Band gap
- EuCdGeS4: 2.5 eV
- Cs2ZnGe3Te8: 1.07 eV
- YbAgGe: 0 eV
- Tl2CdGeSe4: 1.71 eV
- GeV4S8 (F-43m): 0.3 eV
- Pb0.91Ge0.09Se: 0.28 eV